Lutetium sulfide is a wide-gap material with a band gap of around 3.18 eV.

Na0.3K0.7Ag2PS4 has a 2.89 eV band gap.

Consider sulfur, which has a band gap of 2.6 eV.

K2BaP2S6 is known to have a band gap of 4.1 eV.